Experimental results

| compound | optical gap [eV], experimental |
|---|---|
| CrI3 (R-3, film, 2 layers, transmission absorption spectroscopy, 10 K) | 1.51 |
| WS2 (P63/mmc, monolayer, photoluminescence) | 2.0 |
| Ge0.96Sn0.04O2 (P42/mnm, ellipsometry) | 4.44 |
| Cs2TiBr6 (Fm-3m, film, optical absorption onset) | 1.7 |
| ZnCd3O4 (Fm-3m) | 2.8 |
| RbLuS2 (R-3m, at room temperature, from photoluminescence excitation spectra, on an Eu-doped single crystal) | 4.0 |
| SmInO3 (Pnma, powder, diffuse reflectance) | 4.12 |
| La0.03Sr0.97SnO3 (Pnma, film, optical transmission and reflection) | 4.43 |